RuS1.90 is a semiconductor. Its band gap is 1.25 eV.

With a band gap of 1.08 eV, Ru₂Si₃ (orthorhombic) is a semiconductor.

Ru₂Sc is a metallic conductor, and has no band gap.

The accepted value for the band gap of Sr(RuO₃)₂ is about 0.4 eV.